{"formula": "SiC (F-43m, 3-layer polytype): Energy of the (0/+) deep donor level (V4+/V5+) of vanadium substituting for Si in cubic 3C-SiC, measured upward from the valence-band maximum (E_V + 1.7 eV), for dilute vanadium", "source": "experimental", "value [eV]": 1.7}
{"formula": "BaZrO3 (Pm-3m, film): Effective activation energy of in-plane proton conduction in 20% Y-doped BaZrO3 under about 0.3% compressive biaxial (001) strain (strain -0.3%, tensile positive); higher than the 0.44 eV of relaxed films", "source": "experimental", "value [eV]": 0.47}
{"formula": "InN (P63mc, film, 295 K): Bowing parameter b of the room-temperature band gap of wurtzite In(1-x)Ga(x)N, in Eg = 3.42x + 0.77(1-x) - b x(1-x) eV. The gap rises as Ga replaces In; positive b means it lies below the straight line from InN to GaN. Fitted to films with x = 0 to 0.5 together with earlier Ga-rich data", "source": "experimental", "value [eV]": 1.43}
{"formula": "GaAs (F-43m, film): Minimum band gap of the (GaAs)4/(AlAs)4 (001) superlattice (n = 4); pseudodirect, from the valence-band top to the folded X(z) conduction state", "source": "experimental", "value [eV]": 2.04}
{"formula": "InN (P63mc, film, (10-10) face): Depth of the Fermi level below the conduction band edge (positive means inside the gap) at the clean, stoichiometric cleaved (10-10) face of n-type InN. It is pinned by step states, and there is no surface electron accumulation", "source": "experimental", "value [eV]": 0.27}
{"formula": "ZnSe (F-43m): Depth of the second donor level (+/2+) of the Zn interstitial in ZnSe below the conduction band edge (positive means below the edge); experimental estimate", "source": "experimental", "value [eV]": 0.9}
{"formula": "GaSe (P-6m2): Photon energy of the lower of two sub-gap absorption features attributed to boron-induced impurity states in GaSe doped with 0.3% boron (nominally on the Ga site); the band gap is 1.963 eV", "source": "experimental", "value [eV]": 1.05}
{"formula": "Ga2O3 (R-3c, corundum (alpha), 300 K): bowing b of direct optical gap, Eg(x) = (1-x)Eg[Ga2O3", "source": "experimental", "value [eV]": 1.1}
{"formula": "Si3N4 (P31c, powder, 8 K): Fundamental band gap of Si3N4 in the cubic spinel phase (gamma, Fd-3m) at 8 K, ±0.05 eV. This is the gap of the spinel phase itself, not a difference from the P31c alpha phase", "source": "experimental", "value [eV]": 5.05}
{"formula": "Y2O3 (C2/m, film): Photon energy of the weak luminescence band that the authors assign to an exciton bound at an oxygen (anion) vacancy in monoclinic Y2O3. It is an emission energy, not a level measured from a band edge; in the same film the self-trapped exciton emits at 3.13 eV and the optical gap is 6.12 eV. The vacancy's site and charge state are not identified", "source": "experimental", "value [eV]": 2.8}
{"formula": "Ga2S3 (Cc, 15 K): Peak photon energy of the D1 defect luminescence band of undoped monoclinic Ga2S3 at 15 K, tentatively assigned to an electron falling from the S-vacancy donor band to the higher of two Ga-vacancy acceptor levels (band-edge emission lies at about 3.36 eV)", "source": "experimental", "value [eV]": 1.99}
{"formula": "Pt (Fm-3m): Formation energy of one Pt vacancy in platinum (positive: costs energy), effective value from fast quenches of 16 and 10 mil wires, ±0.07 eV", "source": "experimental", "value [eV]": 1.23}
{"formula": "Si (Cmcm): Donor ionisation energy of residual Na in open-framework Si24: the donor level lies this far below the conduction-band edge (n-type). The Na, under 0.1 at%, is left over from the Na4Si24 precursor and is a guest in the channels, not a substitute on a Si site", "source": "experimental", "value [eV]": 0.032}
{"formula": "NaCl (Fm-3m, film): Lowering of the work function of Ag(001) by ultrathin NaCl islands (bare silver minus NaCl-covered silver, +/- 0.03 eV). It does not change with NaCl thickness from 1 to 6 monolayers. The films are supported and cube-faced, not free-standing (110) slabs", "source": "experimental", "value [eV]": 0.69}
{"formula": "Pd (Fm-3m): Formation enthalpy of one vacancy in fcc Pd (positive means it costs energy), deduced indirectly from thermal conductivity", "source": "experimental", "value [eV]": 1.7}
{"formula": "PbClF (P4/nmm): Formation enthalpy of one set of Schottky defects in PbFCl (one Pb, one F and one Cl vacancy together; positive means energy is needed), estimated from earlier ionic conductivity data parallel to the c axis", "source": "experimental", "value [eV]": 2.97}
{"formula": "GaP (F-43m): Ionization energy of the deep acceptor formed by Co on a Ga site in GaP (neutral to singly negative), measured upward from the valence-band top, at about 1e17 Co atoms per cm3", "source": "experimental", "value [eV]": 0.41}
{"formula": "AlAs (F-43m, film): Tetragonal shear deformation potential of the X conduction-band minima of AlAs (magnitude, ±0.6 eV): the splitting between two X valleys per unit difference of the normal strains along their axes, the valley along the more compressed axis lying lower. Measured under uniaxial [100] stress; it is the same constant that splits the in-plane and out-of-plane valleys under (001) biaxial strain", "source": "experimental", "value [eV]": 6.9}
{"formula": "ZrS2 (P-3m1, 1T, 300 K): XA transition (tentatively A point), bowing in the variable x/2", "source": "experimental", "value [eV]": 0.22}
{"formula": "GaSe (P63/mmc): Energy of the lower of two in-gap levels assigned to Ni in Ni-doped GaSe (0.01 to 0.11 wt% Ni, lattice site not determined), given as the photon energy that fills the level with electrons, so counted upward from the valence band; a level position, not a change of the gap", "source": "experimental", "value [eV]": 1.65}
{"formula": "BiClO (P4/nmm, nanostructure, 295 K): Height above the valence band maximum of a shallow defect level attributed to oxygen vacancies in BiOCl, from a 423 nm photoluminescence peak (0.07 to 0.23 eV below the conduction band in samples with apparent gaps of 3.00 to 3.16 eV; vacancy concentration not measured)", "source": "experimental", "value [eV]": 2.93}
{"formula": "GaAs (F-43m, film, 292 K): Absorption-edge position (photon energy at which the absorption coefficient reaches 1000 cm-1) of GaAs doped with Se to 3.8e18 electrons per cm3; conduction-band filling (Burstein shift) moves it up from about 1.416 eV at 1.3e17 per cm3", "source": "experimental", "value [eV]": 1.43}
{"formula": "SiC (F-43m, 3-layer polytype): Migration energy of interstitial Mn (carbon-coordinated tetrahedral site) in SiC, lower end of the 1.9-2.7 eV range estimated from the site changes of trace implanted Mn on annealing at 500-700 degC", "source": "experimental", "value [eV]": 1.9}
{"formula": "BN (P-6m2, film): Depth below the conduction band of the donor level assigned to oxygen on the N site in hexagonal BN, taken as the activation energy of the dark resistance along c (uncertainty 0.03 eV)", "source": "experimental", "value [eV]": 0.56}
{"formula": "AlFe (Pm-3m): Binding enthalpy of a fourth Fe-sublattice vacancy to the complex of three vacancies and a trace In atom on an Al site in B2 FeAl (positive means attraction)", "source": "experimental", "value [eV]": 0.18}
{"formula": "CdTe (F-43m): Photon energy of the absorption band assigned to photoneutralisation of the ionised Ge+ donor on the Cd site in CdTe (electron lifted from the valence band to the Ge 0/+ level); an optical band position, not a thermal level; dilute doping", "source": "experimental", "value [eV]": 0.94}
{"formula": "SiC (P63mc, 4-layer polytype): Depth of the vanadium acceptor level below the conduction band edge in 4H-SiC (Ec minus level, positive is deeper in the gap)", "source": "experimental", "value [eV]": 0.8}
{"formula": "LaGaO3 (R-3c, powder): Sum of cation-vacancy formation and migration energies (approximate) in Sr- and Mg-doped LaGaO3 (La0.9Sr0.1Ga0.9Mg0.1O2.9): activation energy of bulk La diffusion at the high end of 900-1400 C. All host and impurity cations studied give similar values, so the authors propose a cluster of A-site, B-site and O vacancies rather than an isolated La vacancy", "source": "experimental", "value [eV]": 5}
{"formula": "CeO2 (Fm-3m, film): Activation enthalpy of oxygen-vacancy mobility (migration plus association) at 50-100 °C in CeO2 with 10% of Ce replaced by Pr, at oxygen deficiency δ = 0.032; the source quotes about 0.6 eV for undoped ceria", "source": "experimental", "value [eV]": 0.73}
{"formula": "MoSe2 (P63/mmc): Depth below the conduction band minimum (Ec - Et, positive = deeper in the gap) of the electron trap assigned to the Mo vacancy's (-1/-2) charge transition level in bulk 2H-MoSe2; DLTS activation energy, with the defect identified by comparison with DFT levels", "source": "experimental", "value [eV]": 0.4}
{"formula": "NaBr (Fm-3m, 230 K): Photon energy at the peak of the thermoluminescence emission band (815 nm, glow peak at 230 K) of sulfur-doped NaBr, attributed to recombination of the electron of the F_H centre, an F centre next to a sulfur ion. It is an emission between defect levels inside the gap, not a band gap or a shift of it. The sulfur amount is not stated in the abstract", "source": "experimental", "value [eV]": 1.52}
{"formula": "LaRhO3 (Pnma, film, 12 nm, 10 K): Depth of the valence-band maximum below the Fermi level (positive = below; a lower bound on the band gap, not the full gap) with 30% of La replaced by Sr, down from 0.54 eV in undoped LaRhO3", "source": "experimental", "value [eV]": 0.05}